The conduction band of Ba0.928Ca0.072Si2 lies around 1.17 eV above its valence band.

The band gap of BaBiSe₃ is about 0.9 eV.

The band gap of BaRu₄Sb₁₂ is 0 eV, as it is metallic.

The accepted value for the band gap of Ba₂As₂S₅ is 2.02 eV.